The band gap is 2.0 eV for calcium niobium oxynitride (CaNbO2N), 1.0 eV for calcium hexaboride (CaB6), 3.85 eV for calcium monoselenide (CaSe) and 0.46 eV for dicalcium plumbide (Ca2Pb).